Table 4. Band-gap energy of some solids
Material	$E_g$ (eV)
Cu₂EuGeS₄	2.32
Eu₃InP₃	0.5
LiEuAsS₃	2.0
KEuPSe₄	1.88